composition	thermal conductivity of the isotopically enriched crystal (measured) [W/(m K)]
BP (F-43m, 295 K)	540